Energy gap
- Na2Zn2S3: 3.6 eV
- CeMgZn2: 0 eV
- ZnSnP2 (chalcopyrite): 1.66 eV
- BaZnBO3F: 5.56 eV
- ZnGeAs2: 1.15 eV
- YZn: 0 eV